Hg3Te2Cl2 is known to have a forbidden gap of 2.63 eV. For Tl2Hg3Te4, the forbidden gap is about 0.9 eV.